Ti2SC is a metal, with no band gap. Tl2S5 is a semiconductor. Its band gap is about 1.5 eV. $E_g$(Bi2Te1.5S1.5) = 0.2 eV. For LiCu3TiS4, the band gap is 2.23 eV. With a band gap of 2.58 eV, Ho2S3 is a semiconductor. MgY2S4 is a semiconductor. Its band gap is 2.38 eV. PtSbS is a metallic conductor, and has no band gap. For MnTa3S6, the band gap is zero. LaFS0.25Se0.75 is a semiconductor with a band gap of about 2.28 eV. Sr2Sb2S3O2 is a semiconductor with a band gap of approximately 2.44 eV.